Table 4. Bandgap of some solids
Material	$E_g$ (eV)
Co3In2S2	0
La2Co2Se2O3	1.4
CoC2(SN)2	3.2
KCo2As2	0